Tc3Mo is a metal, with no band gap. TlMo6Se8 is metallic, so its band gap is 0 eV. Bi2Mo3O12 is a semiconductor. Its band gap is 2.88 eV. The band gap of Y2Mo4O15 is about 3.5 eV.